Bi6Fe2Ti3O18 is a semiconductor. Its band gap is about 2.5 eV.

For Ti0.77Ge0.23O2, Eg = 3.03 eV.

The conduction band of Na2Ti6O13 lies about 3.5 eV above its valence band.

ThPt2 is a metal (Eg = 0 eV).

Th3N4 exhibits a band gap of about 1.7 eV.

Ir2Th has a band gap of 0 eV. It is a metal.

What is the band gap of AlTh2? It has none, as it is a metal.

ThOs3B2 has no band gap: it is a metal.

The band gap in KThCuS3 amounts to approximately 2.95 eV.

RhTh has a band gap of 0 eV. It is a metal.